Measured properties

According to lab measurements, NbCrGa (P63/mmc) has a unit cell of a = 4.99 Å.

According to lab measurements, C8H10O3 (P21, 200 K) has a unit cell of 9.2 Å³ per atom.

In the laboratory, CuGeO3 (Pmma) shows a unit cell of a = 8.47 Å, b = 2.94 Å, c = 4.8 Å.

In the laboratory, YGe (Cmcm, powder) shows a unit cell of a = 4.26 Å, b = 10.69 Å, c = 3.94 Å.

In the laboratory, MnTe (P63/mmc, powder, 298 K) shows a unit cell of a = 4.14 Å, c = 6.71 Å.

According to lab measurements, BaEu2ZnO5 (Pnma) has a unit cell of a = 12.54 Å, b = 5.79 Å, c = 7.18 Å, 14.5 Å³ per atom.

According to lab measurements, TbNi2B2C (I4/mmm) has a unit cell of a = 3.55 Å, c = 10.45 Å, 11.0 Å³ per atom.

According to lab measurements, Li2MgTl (Fm-3m) has a unit cell of a = 6.8 Å, 19.7 Å³ per atom.

According to lab measurements, Sr2ScO3CuS (P4/nmm, powder) has a unit cell of c = 15.37 Å.

According to lab measurements, GdZnAsO (P4/nmm) has a unit cell of a = 3.98 Å, c = 8.89 Å.

According to lab measurements, CuSbS2 (Pnma) has a unit cell of a = 6.02 Å, b = 3.79 Å, c = 14.48 Å, 20.7 Å³ per atom.

According to lab measurements, Pb2Au (I4/mcm) has a unit cell of a = 7.32 Å, c = 5.66 Å, 25.3 Å³ per atom.

According to lab measurements, C6H15O4N (C2, 173 K) has a unit cell of 8.2 Å³ per atom.

According to lab measurements, CrVTiAl (F-43m, quaternary Heusler) has a unit cell of a = 6.14 Å.

According to lab measurements, PH3PbC2O3 (R-3, 296 K) has a unit cell of a = 19.98 Å, c = 6.88 Å, 13.2 Å³ per atom.

In the laboratory, BaHo2Te4 (Pnma, 153 K) shows a unit cell of a = 13.62 Å, b = 4.43 Å, c = 16.1 Å.

In the laboratory, Cu3Ag (Fm-3m, 299 K) shows a unit cell of a = 3.76 Å.

In the laboratory, Ni3TeO6 (R3, 292 K) shows a unit cell of a = 5.11 Å, c = 13.77 Å.

According to lab measurements, NaAl3P2H4O12 (P21/c) has a unit cell of 9.1 Å³ per atom.

According to lab measurements, TbNiAl4Ge2 (R-3m, polycrystal) has a unit cell of a = 4.08 Å, c = 30.86 Å.

In the laboratory, Ca2Os2O7 (Imma) shows a unit cell of a = 7.21 Å, b = 10.11 Å, c = 7.38 Å, 12.2 Å³ per atom.

According to lab measurements, Cs2UPt3S6 (Fmmm, 101 K) has a unit cell of a = 9.79 Å, b = 14.89 Å, c = 17.02 Å, 25.9 Å³ per atom.

According to lab measurements, LiH4CPO3 (P21/c, 85 K) has a unit cell of 10.0 Å³ per atom.

According to lab measurements, Zr0.498Hf0.502SiO4 (I41/amd) has a unit cell of a = 6.59 Å, c = 5.97 Å.

In the laboratory, FeSbO4 (P42/mnm) shows a unit cell of a = 4.64 Å, c = 3.07 Å.

According to lab measurements, K3Nd3P4S16 (C2/c, 220 K) has a unit cell of 26.5 Å³ per atom.

According to lab measurements, H5C6IO (P21/c, 300 K) has a unit cell of 11.7 Å³ per atom.

In the laboratory, Ti1.038Fe0.912Mn0.05H1.9 (Cmmm) shows a unit cell of b = 7.05 Å.

In the laboratory, CH4N2S (Pmc21, 123 K) shows a unit cell of c = 7.52 Å.

In the laboratory, Te2Br0.76Cl0.24 (Pnma, 293 K) shows a unit cell of a = 14.99 Å, b = 4.01 Å, c = 12.8 Å.

According to lab measurements, C19H21NO3 (P1, 100 K) has a unit cell of 9.0 Å³ per atom.

In the laboratory, CuV2S4 (Fd-3m, cubic spinel) shows a unit cell of a = 9.8 Å.